With a band gap of 1.7 eV, BiI₃ is a semiconductor. Y₂I₂C₂ is a metal, with no band gap. Take the band gap of Bi₂BrIO₂ to be approximately 1.86 eV. Another example is LuI₃, with a band gap of 4.2 eV. BiOBr0.125I0.875 is a semiconductor with a band gap of 1.75 eV. Te₂I is a semiconductor whose band gap is 0.69 eV. How wide is the band gap in AgBr0.75I0.25? It's 2.45 eV. Bi₅O₇I is known to have a band gap of about 2.59 eV. AsI₃ is known to have a band gap of 2.08 eV. CuI has a band gap of 3.0 eV.